{"formula": "ThTi2O6 (C2/m)", "source": "experimental", "unit cell": "12.84 Å³ per atom"}
{"formula": "BaCu2Se2 (I4/mmm)", "source": "experimental", "unit cell": "a = 4.04 Å"}
{"formula": "YPd2Sn (Fm-3m, polycrystal)", "source": "experimental", "unit cell": "a = 6.716 Å"}
{"formula": "Ag3SbS3 (R3c)", "source": "experimental", "unit cell": "a = 11.058 Å"}
{"formula": "C10H4Cl2N (P21/c, 150 K)", "source": "experimental", "unit cell": "11.88 Å³ per atom"}
{"formula": "NaZn2HSe2O7 (Pnma, 298 K)", "source": "experimental", "unit cell": "a = 13.332 Å, b = 6.076 Å, c = 8.326 Å, 12.97 Å³ per atom"}
{"formula": "BaFe1.902Mo0.098As2 (I4/mmm, doped, tetragonal ThCr2Si2-type, 300 K)", "source": "experimental", "unit cell": "a = 3.96 Å, c = 13.095 Å"}
{"formula": "GdBi2BrO4 (P4/mmm)", "source": "experimental", "unit cell": "a = 3.896 Å, c = 9.172 Å, 17.40 Å³ per atom"}
{"formula": "CaRh2O4 (Pnma)", "source": "experimental", "unit cell": "a = 9.035 Å, b = 3.034 Å, c = 10.706 Å, 10.48 Å³ per atom"}
{"formula": "Co0.6Zn0.4Fe2O4 (Fd-3m, 295 K)", "source": "experimental", "unit cell": "a = 8.405 Å"}
{"formula": "Ti3O5 (C2/m, powder)", "source": "experimental", "unit cell": "a = 9.754 Å, b = 3.799 Å, c = 9.443 Å"}
{"formula": "TbAs (Fm-3m)", "source": "experimental", "unit cell": "a = 5.824 Å, 24.69 Å³ per atom"}